The valence and conduction bands of barium metaniobate (BaNb2O6) are separated by 3.77 eV.

Ba2ZnS3 possesses a gap of 3.18 eV.